For HfGeTe₄, the band gap is 0.6 eV.

BaAlGe is a metallic conductor, and has no band gap.

Cu0.88Ga0.815Ge0.17S2 possesses a band gap of approximately 2.15 eV.

Ag₂GeO₃'s band gap is around 1.8 eV.

E_g(Cu₂MnGeS₄) = 2.21 eV.

GeZr₃ is a metal (E_g = 0 eV).